Rb2TeBr6 (Fm-3m, by x-ray diffraction under pressure, on a powder) | measured | bulk modulus 15.2 GPa
Na0.968Ca0.032Al0.968Mg0.032Si2O6 (C2/c) | measured | bulk modulus 138 GPa
CoCrFeAl (Im-3m, disordered bcc, ferromagnetic, 300 K) | measured | bulk modulus 179.1 GPa
LaMn0.7Ga0.3O3 (Pnma, orthorhombic perovskite Pbnm O', 300 K) | measured | bulk modulus 160 GPa
BaFe2As2 (I4/mmm, powder, tetragonal ThCr2Si2-type, 300 K) | measured | bulk modulus 65.7 GPa
Zn(CN)2 (Pn-3m, powder, cubic, head-to-tail disordered cyanide, 30 K) | measured | bulk modulus 39.1 GPa
Rb2SnBr6 (Fm-3m) | measured | bulk modulus 13.3 GPa
BiTeCl (P63mc, powder, hexagonal layered low-pressure phase) | measured | bulk modulus 29 GPa
Al2Cu (I4/mcm, 4.2 K) | measured | bulk modulus 113.4 GPa
Ni2SiO4 (Pnma, olivine, 300 K) | measured | bulk modulus 163 GPa
EuPO4 (P21/c, polycrystal) | measured | bulk modulus 127 GPa
Ho2O3 (Ia-3, powder) | measured | bulk modulus 155 GPa
Ta0.785W0.215 (Im-3m, 298 K) | measured | bulk modulus 216.7 GPa
ZnO (Fm-3m, powder, 300 K) | measured | bulk modulus 194 GPa
CdCO3 (R-3c, powder, 295 K) | measured | bulk modulus 98 GPa
SiO2 (P42/mnm, rutile-type (stishovite), 300 K) | measured | bulk modulus 309.9 GPa
Lu3Al5O12 (Ia-3d) | measured | bulk modulus 189 GPa
Mn2SiO4 (Pnma) | measured | bulk modulus 128.8 GPa
KBe2BO3F2 (R32, powder) | measured | bulk modulus 32 GPa
Cr2O3 (R-3c) | measured | bulk modulus 234 GPa
Ti (P63/mmc, 298 K) | measured | bulk modulus 101.3 GPa
Zn(CN)2 (Pn-3m, powder, cubic, 300 K) | measured | bulk modulus 34.19 GPa
CuGeO3 (Pmma) | measured | bulk modulus 40 GPa
V2Cu3O8 (P-1) | measured | bulk modulus 52 GPa
Mg0.6Fe0.4O (Fm-3m, rocksalt, 300 K) | measured | bulk modulus 166 GPa
Mg0.6Fe0.4O (Fm-3m, NaCl-type cubic, 300 K) | measured | bulk modulus 157 GPa
BN (F-43m, zinc blende, 295 K) | measured | bulk modulus 395 GPa
NaCaMg2F7 (Fd-3m) | measured | bulk modulus 83 GPa
Y2O3 (Ia-3) | measured | bulk modulus 149.5 GPa
Fe (Im-3m, powder, alpha (bcc), 298 K) | measured | bulk modulus 164 GPa
La2InPd2 (P4/mbm) | measured | bulk modulus 48 GPa
CaGa6Te10 (R32, ceramic, filled beta-Mn type, CaGa6Te10 type, 298 K) | measured | bulk modulus 19.8 GPa